composition, source, value [1e-4 A per at.% Ru]
"Pt (Fm-3m, film, 50 nm): Linear decrease of the (111) plane spacing of fcc Pt-Ru for each at.% of Pt replaced by Ru, in sputtered films (a positive value means the lattice contracts)", measured, 9